The forbidden gap is 3.2 eV for CdAlInS4, 2.94 eV for Ba2In2O5, 1.21 eV for TlInSe2 and 2.81 eV for Zn3In2S6.